NbPbS3 has a band gap of 0 eV. It is a metal.

NbI5 exhibits a band gap of approximately 1.0 eV.

Nb3Ag is a metal ($E_g$ = 0 eV).

What is the band gap of SrNbO2N? It is 1.8 eV.

What is the band gap of CaBi2Nb2O9? It is 3.46 eV.

NbAs2 has no band gap: it is a metal.

NbGe2 is metallic, so its band gap is 0 eV.

For K3Li2Nb5O15, $E_g$ = 3.2 eV.

Nb2B5 is a metallic conductor, and has no band gap.

For LiNb0.55Ta0.45O3, $E_g$ = 3.97 eV.